For Nb0.1Ti0.9, the band gap is zero.

Take the band gap of LiNb0.11Ta0.89O3 to be 4.01 eV.